Reported measurements

[experimental] K3Bi (P63cm, 295 K): unit cell = a = 10.69 Å, c = 10.94 Å
[experimental] Y2Co12P7 (P-6, powder): unit cell = c = 3.61 Å
[experimental] Sn0.891In0.109S (Pnma, film): unit cell = a = 11.16 Å
[experimental] Co0.8Fe0.2Ge (P213, film): unit cell = a = 4.64 Å
[experimental] CH4O2N4 (P-1, 294 K): unit cell = 9.7 Å³ per atom
[experimental] CeNi5 (P6/mmm): unit cell = a = 4.88 Å, c = 3.99 Å, 13.7 Å³ per atom
[experimental] Mg3Au (P63/mmc): unit cell = a = 4.64 Å, c = 8.46 Å, 19.7 Å³ per atom
[experimental] Y3Au2 (P4/mbm, 293 K): unit cell = a = 8.06 Å, c = 3.91 Å, 25.4 Å³ per atom